CsGaS3's band gap is around 2.78 eV. With a band gap of 3.08 eV, Er3GaS6 is a wide-gap material. The conduction band of Ba4Ge3S9Cl2 lies around 2.91 eV above its valence band. For Cu2GeS1.8Se1.2, the band gap is approximately 1.43 eV. Consider LiGaSiS4, which has a band gap of 4.11 eV. It takes about 3.92 eV to lift an electron across the band gap of KSrPS4.